Reported measurements

SrTiO3 (Pm-3m): Ferroelectric ordering (Curie) temperature of SrTiO3 with 20% of the Sr replaced by Pb; cubic and paraelectric above it by measurement -> value -60 °C
BaTiO3 (Pm-3m): Ferroelectric Curie temperature (cubic paraelectric to tetragonal ferroelectric) with 40% of the Ba in BaTiO3 replaced by Sr, down from 125 °C without Sr by measurement -> value 0 °C
BaTiO3 (P4mm): Ferroelectric Curie temperature (tetragonal to cubic) of BaTiO3 with 20% of Ba replaced by Sr, down from 125 °C without Sr by measurement -> value 74 °C
BaTiO3 (R3m): Ferroelectric ordering temperature (cubic to rhombohedral, permittivity maximum on cooling) with 11% of Ti replaced by Sn by measurement -> value 42 °C